Values from experiment

composition & method & bulk modulus [GPa] \\
\hline
FeSi (P213, B20) & experiment & 173 \\
In2S3 (I41/amd, powder, 300 K) & experiment & 57 \\
CrPbO3 (Pm-3m, powder, 300 K) & experiment & 60 \\
MgAg (Pm-3m, 250 K) & experiment & 66 \\